Experimental results

LuF3 (Pnma, along c, 295 K) by measurement -> static permittivity 16.11